Ba₂InSbSe₅ is known to have a band gap of 1.92 eV.

Ba₂CdTeO₆'s band gap is about 3.3 eV.

For Ba₂WO₅, E_g = 3.9 eV.

BaSiN₂ has a band gap of 4.1 eV.

LiBa₂InS₄ is characterized by a band gap of approximately 3.05 eV.

BaGe₇P₁₂ possesses a band gap of approximately 1.6 eV.

Consider Ba₂ZrTiO₆, which has a band gap of 3.3 eV.

For titanium diboride (TiB₂), the band gap is zero.

Zirconium dodecaboride (ZrB₁₂) has a band gap of 0 eV. It is a metal.

Tungsten diboride (WB₂) is a metal (E_g = 0 eV).